For AgLaSiS4 (P21/c), the bandgap is about 3.33 eV. LaRhSi is a metal, with no bandgap. Zr2Si is metallic, so its bandgap is 0 eV. ReSi has no bandgap: it is a metal. OsSi and Sr3MgSi2O8 have bandgaps of 0.34 and 5.96 eV, respectively. What is the bandgap of PrSi2? It has none, as it is a metal. It takes 0.15 eV to lift an electron across the bandgap of ReSi1.75. W5Si3 is a metal, with no bandgap. Ba3Si6O12N2 has a 5.25 eV bandgap.